Cu2GeS1.8Se1.2 is characterized by a band gap of about 1.43 eV.

The conduction band of Cu2CdGeS3.2Se0.8 lies around 1.88 eV above its valence band.

Cd3Se3O10 has a band gap of around 4.39 eV.

For zinc selenogallate, the band gap is 2.2 eV.

With a band gap of around 3.09 eV, Ba3Sc2Cu2Se2O5 is a wide-gap material.

Bi2Te2Se possesses a band gap of 0.3 eV.

EuCdGeSe4 is characterized by a band gap of approximately 2.25 eV.

With a band gap of 2.1 eV, arsenic(III) selenide is a semiconductor.

The valence and conduction bands of K2Mg0.5Zn2.5Se4 are separated by 3.06 eV.

Cu2.03Zn1.04Ge0.66Si0.31Se4 possesses a band gap of about 1.47 eV.